| Crystal | Energy gap (eV) |
|---|---|
| Ni(CN)₂ | 2.0 |
| CsNiI₃ | 1.47 |
| VNi₂Al | 0 |
| CeNi₂Si₂ | 0 |
| Ni(HO)₂ | 3.5 |
| Sr2Ni0.2Zn0.8TeO6 | 4.05 |